Eu(CdSb)2
Gap: 0.52 eV

SbTaO4
Gap: 3.7 eV

InSbSe3
Gap: 1.1 eV

BaFe4Sb12
Gap: 0 eV